Reported measurements

By experiment, one obtains for Li3AlN2 (Ia-3, an activation energy of conduction, which may include making defects, from the ionic conductivity, for Li) a migration barrier of 0.539 eV. Measurements on LiBH4 (Pnma, of conduction, which may include making the defects, by impedance spectroscopy, on a pressed pellet, for Li) yield a migration barrier of 0.68 eV. Measurements on CdF2 (Fm-3m, for the motion of fluorine vacancies, from room temperature to 773 K, from the ionic conductivity, for F) yield a migration barrier of 0.44 eV. Measurements on LiBH4 (P63mc, of conduction, which may include making defects, for Li) yield a migration barrier of 0.53 eV. By experiment, one obtains for Na2S (Fm-3m, for the motion of a sodium vacancy, at high temperatures, from the ionic conductivity, on single crystals, for Na) a migration barrier of 0.61 eV.